C16H24Cl4CuN2 exhibits an energy gap of about 2.53 eV. Cu2MgSiS4 has an energy gap of about 3.2 eV.